compound	value (measured) [at.% Al]
Rh (Fm-3m): Greatest equilibrium solubility of Al in solid fcc Rh, in atomic percent Al, beyond which the AlRh phase forms (a solubility limit from the measured phase diagram, not an energy)	9